The accepted value for the band gap of LaGaO₃ is around 4.4 eV.

The band gap of La₃Se₄ is 0 eV, as it is metallic.

Li₂La₂Ti₃O₁₀ possesses a band gap of approximately 3.64 eV.

How wide is the band gap in La₂CuSbS₅? It's 2.06 eV.